Ag₂GeS₃ has a 1.98 eV energy gap. What is the energy gap of Ga₂GeSnSe₆? It is approximately 1.98 eV. Cu2CdGeS0.8Se3.2 ($E_g$ = 1.45 eV) is a semiconductor. CeCoGe₃ is a metallic conductor, and has no energy gap.